Laboratory data

## BaPr2MnS5 (I4/mcm, of the Mn moments, by magnetic susceptibility and specific heat, on a polycrystal, for Mn)
Lab-measured results
Néel temperature: 64 K

## TbCoO3 (Pnma, of the Tb moments, by neutron diffraction, on a powder, for Tb)
Lab-measured results
Néel temperature: 3.3 K

## TbPdAl (P-62m, by magnetic susceptibility)
Lab-measured results
Néel temperature: 43 K

## TiFe2 (P63/mmc)
Lab-measured results
Néel temperature: 278 K

## CdCu2B2O6 (P21/c)
Lab-measured results
Néel temperature: 9.8 K

## Tm2Fe3Si5 (P4/mnc, of the Tm moments, by ac susceptibility, on a single crystal, for Tm)
Lab-measured results
Néel temperature: 1.1 K

## CeCuSn (P63mc, from the heat capacity, on a polycrystal)
Lab-measured results
Néel temperature: 8.6 K

## Cr2Se3 (R-3, roughly, on a bulk sample)
Lab-measured results
Néel temperature: 43 K

## GeV4S8 (Imm2, from the magnetic susceptibility, on a polycrystal)
Lab-measured results
Néel temperature: 17 K

## BaTiCu4P4O17 (P4212, from the magnetic susceptibility, on a single crystal)
Lab-measured results
Néel temperature: 9.5 K

## GeRhTm (Pnma)
Lab-measured results
Néel temperature: 6 K

## CoO6U2 (P321, by magnetic susceptibility and specific heat)
Lab-measured results
Néel temperature: 32 K